AgAlP2Se6 has a band gap of about 2.42 eV. For Cu2OSeO3, the band gap is 2.5 eV. Pb2NbO2(SeO3)2Cl is a wide-gap material. Its band gap is about 3.67 eV. The valence and conduction bands of YbSe are separated by around 1.35 eV. The band gap in HgIn2Se4 amounts to around 1.45 eV. CuIn2Se3.5's band gap is 1.22 eV. What is the band gap of WSe2? It is around 1.2 eV. Consider ZrSSe, which has a band gap of around 1.46 eV. Ba3Sc2Ag2Se2O5 has a band gap of approximately 2.58 eV. Bi2TeSe2 is characterized by a band gap of 0.25 eV.